NiZr is metallic, so its bandgap is 0 eV.

Ti0.25Zr0.75 has a bandgap of 0 eV. It is a metal.

The accepted value for the bandgap of ZrGeTe₄ is 0.5 eV.

The valence and conduction bands of BaHf0.331Zr0.669S3 are separated by 1.88 eV.

$E_g$(barium zirconium sulfide (BaZrS₃)) = 1.81 eV.

What is the bandgap of ZrRuSi? It has none, as it is a metal.

Zirconium dioxide (ZrO₂) is an insulator whose bandgap is 5.8 eV.

The valence and conduction bands of Zr2.86N3.52O0.48 are separated by about 1.75 eV.

Take the bandgap of zirconium(IV) selenide to be 1.2 eV.

Another example is BaZr0.96Fe0.04O3, with a bandgap of 3.4 eV.